composition	value (measured) [at% Mn]
Ta (Im-3m, polycrystal): Maximum solid solubility of Mn in bcc Ta (a solubility limit, not an energy): the highest Mn content measured in the Ta-rich bcc phase coexisting with the TaMn2 Laves phase, in an arc-melted, as-cast Ta50Mn50 alloy	21.3